Experimental results

| compound | value [GPa], lab-measured |
|---|---|
| Ti2AlN (P63/mmc, powder): Pressure up to which the hexagonal structure persists on compression with no phase transformation seen (approximate; the highest pressure reached, so a lower bound on any transition pressure and not a transition) | 50 |
| CdTe (Fm-3m, powder): Pressure at which cinnabar-type CdTe (P3121, the enantiomorph of P3221) transforms to rocksalt on compression at room temperature; rocksalt is the higher-pressure phase | 3.8 |
| Fe2N (Pbcn, powder, orthorhombic, 300 K): onset of isostructural transition, discontinuity in c/a and b/a | 10 |
| BaFe2As2 (I4/mmm, powder, tetragonal to collapsed tetragonal, 300 K): tetragonal to collapsed tetragonal, average of hysteresis inflection points | 27 |
| Y2O3 (C2/m, 295 K): Pressure at which monoclinic B-type Y2O3 transforms to the trigonal A-type phase on compression at room temperature | 19 |
| GaSe (P-6m2, film, epsilon to rock salt, 300 K): onset of hexagonal to rock salt transition on compression | 20 |
| BRu (P-6m2): Zero-pressure bulk modulus B0 = -V dP/dV, the resistance of the cell volume to pressure: upper end of the experimental range 261-275 GPa quoted from one study (with B' between 4 and 5.2) | 275 |
| CePt3Si (P4mm): critical pressure at which antiferromagnetism disappears | 0.6 |
| Sb2O3 (Pccn, powder): Pressure above which orthorhombic Pccn Sb2O3 (valentinite) undergoes a first-order transition on compression; this study tentatively assigns the high-pressure phase to Pcc2, where other work assigns P21/c | 15 |
| PbClF (P4/nmm): Approximate pressure at which tetragonal (P4/nmm) PbFCl transforms to an orthorhombic phase on compression, by X-ray diffraction | 18 |
| TbVO4 (I41/amd, powder, zircon, 300 K): zircon to scheelite, onset on compression | 6.4 |
| PbO2 (P42/mnm, powder): Pressure above which compressed rutile-type PbO2 (by then distorted to the CaCl2 type) transforms by a first-order transition to the cubic Pa-3 modified-fluorite phase; onset on compression, not reversed on release | 7 |
| Al2SiO5 (Pnnm): Zero-pressure axial modulus of andalusite's b axis (7.897 A, Pnnm) under hydrostatic pressure up to 9.8 GPa, from a Birch-Murnaghan fit to b cubed, so that the linear compressibility -dln(b)/dP is 1/(3 x this value) | 152.2 |
| CoSb3 (Im-3): Zero-pressure bulk modulus, -V dP/dV, from an isothermal equation of state fitted to the fall of the cell volume under pressure, for conventionally synthesised CoSb3 | 93.2 |
| HfSi2 (Cmcm): Zero-pressure bulk modulus B0 = -V dP/dV, from the fall of the unit-cell volume with pressure, fitted with B0' fixed at 4.0 (positive means the cell shrinks under compression; uncertainty 0.8 GPa) | 124.4 |
| Ru (P63/mmc, powder): Resistance of the hcp Ru cell volume to hydrostatic pressure, B0 = -V dP/dV at zero pressure (positive = volume shrinks), from a third-order Birch-Murnaghan fit of room-temperature volumes up to 56 GPa (V0 fixed at 13.574 A^3 per atom, B0' = 3.3; uncertainty 18 GPa) | 348 |
| NaV2O5 (Pmmn, powder, 295 K): Approximate hydrostatic pressure at which the reversible transition from the orthorhombic Pmmn phase to a pseudotetragonal monoclinic phase starts, on compression at room temperature | 25 |
| BiTeI (P3m1, hexagonal layered polar ambient-pressure phase, 300 K): topological transition (band gap closing and reopening), inferred from maximum of plasma frequency | 2.2 |
| NaSbF6 (Fm-3m, powder): Approximate pressure at which cubic Fm-3m NaSbF6 (ordered ReO3 type) transforms on compression to the rhombohedral R-3 LiSbF6-type phase, with rotated octahedra | 0.1 |
| PbCl2 (Pnma, powder, 295 K): Onset pressure, on compression at room temperature, of the gradual isosymmetric (Pnma to Pnma) transition of PbCl2 from cotunnite (ninefold Pb) to the Co2Si type (tenfold Pb), which runs up to 35 GPa with a shortening strongly and b lengthening | 17 |
| Bi2Te3 (R-3m, rhombohedral alpha): alpha (R-3m) to beta (C2/m), increasing pressure | 8 |
| GaSe (R3m): Approximate pressure at which the transition from layered GaSe to the rocksalt phase is complete on compression at room temperature: the layered diffraction peaks and the A1(TO) Raman mode of gamma (R3m) GaSe vanish (a transition pressure, not an enthalpy) | 25 |
| AlF3 (R-3c, powder, 295 K): Zero-pressure bulk modulus K0 from the fall in volume under pressure up to about 12 GPa (unweighted third-order Birch-Murnaghan fit with K' = 5.8; uncertainty 8 GPa) | 39 |
| ZnO (P63mc, polycrystal, 300 K): Equilibrium pressure of the wurtzite to rocksalt transition at ambient temperature (approximate; lies between the onsets at 9.8 GPa on compression and 2.0 GPa on release, with dP/dT close to zero) | 6 |
| VSe2 (P-3m1, powder, 1T trigonal, 300 K): 1T to monoclinic C2/m, onset of new Bragg peaks | 13 |
| AuI (P42/ncm, powder, 295 K): Resistance of tetragonal AuI to volume compression, -V dP/dV at zero pressure and room temperature (bulk modulus), from a third-order Birch-Murnaghan fit with B0' = 2.0 to volumes measured up to 3.3 GPa (pressure, not biaxial strain) | 18.1 |
| HgSe (F-43m): Approximate extra pressure, above that at which zinc-blende HgSe becomes unstable against cinnabar, at which the metastably surviving zinc blende changes to a distorted (low-cristobalite-like) zinc-blende structure | 1 |
| TiO2 (P21/c, powder): Pressure at which the baddeleyite-type (P21/c) phase starts to form from the alpha-PbO2-type phase on room-temperature compression, with half of the Ti in TiO2 replaced by Zr (cation-disordered ZrTiO4) | 10.7 |
| Bi2Te3 (R-3m, 295 K): Pressure at which the low-energy infrared reflectance of Bi2Te3 jumps by 80%, taken as loss of the band gap when semiconducting R-3m (absorption edge still near 120 meV at 6 GPa) transforms to the metallic C2/m beta phase on compression | 7 |
| ScBO3 (R-3c, powder): Zero-pressure bulk modulus, -V(dP/dV), from the fall of the cell volume under pressure over 0-18.1 GPa at room temperature (Birch-Murnaghan fit with B0' fixed at 4) | 166 |
| TiSi2 (Fddd, powder, 295 K): Pressure up to which the C54 structure of TiSi2 persists on compression at room temperature with no phase transition (the highest pressure reached, so a lower bound on any transition pressure) | 52 |
| NO2 (Im-3, 300 K): Approximate pressure, on compression at room temperature, at which the Raman and infrared spectra of cubic Im-3 alpha-N2O4 change (new Raman peaks at 1104 and 2208 cm-1, splitting of the NO2 wag), marking a transition to gamma-N2O4 of lower molecular symmetry; seen in samples loaded cold to above 6 GPa, and suppressed in those loaded to only 2 GPa | 12 |